Bandgap
- CsLi0.2W1.8O6: 3.5 eV
- Bi2Mo0.94W0.06O6: 2.56 eV
- WB₂: 0 eV
- Tc₃W₂: 0 eV
- WB: 0 eV
- NaFe(WO₄)₂: 2.3 eV